The forbidden gap of RbCl is about 8.29 eV.

Another example is CsCdCl₃, with a forbidden gap of approximately 4.75 eV.

CsPbBr2.1Cl0.9's forbidden gap is 2.47 eV.

How wide is the forbidden gap in ZnHg₃S₂Cl₄? It's approximately 2.65 eV.